Bandgap
- Bi3O4Cl: 2.8 eV
- BiMn2O5: 1.2 eV
- AgBi(PS3)2: 1.7 eV
- BiB2O4(OH): 4.28 eV
- Bi2Te2.1Se0.9: 0.33 eV
- BiLa: 0 eV
- MnBi: 0 eV
- Zr3Bi: 0 eV
- BaBiTe3: 0.26 eV
- BiPd: 0 eV